Some typical values of the band gap are 0.26 eV for Ca(ZnSb)₂, 0.29 eV for Cu2.95SbSe4, 1.82 eV for KSb₅S₈, 0.15 eV for HoNiSb, 1.49 eV for Al0.8Ga0.2Sb, 1.28 eV for SbTeI, 0.24 eV for Mg3Sb1.1Bi0.9, 0 eV for SrFe₄Sb₁₂, 1.35 eV for InSb₂Se₄Br and 3.1 eV for Ti0.95Sb0.05O2.